Measured properties

[measured] ThFeAsN (P4/nmm, powder, ZrCuSiAs-type (1111) tetragonal, 300 K): unit cell = a = 4.037 Å, c = 8.526 Å
[measured] RbSm3F10 (Fm-3m, 293 K): unit cell = a = 11.858 Å, 14.89 Å³ per atom
[measured] UCr2O6 (P-31m): unit cell = a = 4.99 Å, c = 4.622 Å, 11.07 Å³ per atom
[measured] Ba2PdF6 (Cmce): unit cell = a = 17.09 Å, b = 6.163 Å, c = 6.158 Å, 18.02 Å³ per atom
[measured] CaMnP2O7 (P-1): unit cell = a = 6.562 Å, b = 6.604 Å, c = 6.61 Å
[measured] K2UF6 (P-62m): unit cell = a = 6.553 Å, c = 3.749 Å, 15.49 Å³ per atom
[measured] RbBa2Ni2F9 (R-3m, 293 K): unit cell = a = 5.801 Å, c = 20.994 Å
[measured] CsPbCl3 (Pnma, powder, 295 K): unit cell = a = 7.9 Å, b = 11.25 Å, c = 7.9 Å
[measured] C3H7ON2 (C2/c, 297 K): unit cell = 8.24 Å³ per atom
[measured] BaGe6 (Cmcm, 293 K): unit cell = a = 4.769 Å, b = 10.777 Å, c = 12.385 Å, 22.73 Å³ per atom
[measured] CaMnSiHO5 (P212121, 300 K): unit cell = a = 5.842 Å, b = 7.228 Å, c = 8.704 Å, 10.21 Å³ per atom
[measured] Sb2Te3 (R-3m, trigonal, quintuple-layer structure): unit cell = a = 4.264 Å, c = 30.458 Å
[measured] NbBi2O6 (Pca21, 295 K): unit cell = a = 5.427 Å, b = 16.658 Å, c = 5.428 Å, 13.63 Å³ per atom
[measured] KInMo2O8 (Pnma): unit cell = a = 14.79 Å, b = 5.879 Å, c = 8.729 Å, 15.81 Å³ per atom
[measured] Mn0.55Zn0.45GeN2 (Pna21, wurtzite-type superstructure, orthorhombic, 293 K): unit cell = a = 5.488 Å, b = 6.545 Å, c = 5.222 Å
[measured] Cs2Hg3(SnS4)2 (P-1): unit cell = a = 7.878 Å, b = 9.157 Å, c = 6.803 Å